| Crystal | $E_g$ (eV) |
|---|---|
| InAs | 0.36 |
| CsEuAsS3 | 2.0 |
| Rb3Ta2AsS11 | 2.21 |
| Cu3AsSe4 (I-42m) | 0.88 |
| Cu3AsS3 | 1.0 |
| BaCsFe4As4 | 0 |